Some typical values of the band gap are 1.21 eV for Cu2.05Mn0.98Sn0.99Se4 and 0.93 eV for Cu0.75Ag0.2InTe2.